What is the band gap of W3Si? It has none, as it is a metal. Fe5SiB2 has no band gap: it is a metal. CeRhAl4Si2 has a band gap of 0 eV. It is a metal. AgLaSiS4 (P21/c) is a wide-gap material. Its band gap is about 3.33 eV. TaSi2 has a band gap of 0 eV. It is a metal. UNi2Si2 has a band gap of 0 eV. It is a metal. LaNiSi is a metallic conductor, and has no band gap. The band gap of Mg2Ge0.6Si0.4 is approximately 0.75 eV. Rh3Si5Y2 is metallic, so its band gap is 0 eV. Fe3Si is metallic, so its band gap is 0 eV.